| Crystal | Band gap (eV) |
|---|---|
| C24H26N2O2S2 | 2.74 |
| neodymium hafnate (Nd2Hf2O7) | 5.0 |